Reported measurements

MnAu2 (I4/mmm, polycrystal, 80 to 300 K): Mean growth of the c lattice constant per kelvin from 80 to 300 K under 10 kbar of hydrostatic pressure, about half the rate at ambient pressure | experimental | value 8.3 1e-5 A/K